PdS
Band gap: 1.6 eV

Al2NpPd5
Band gap: 0 eV

Po
Band gap: 0 eV

PrNi2B2C
Band gap: 0 eV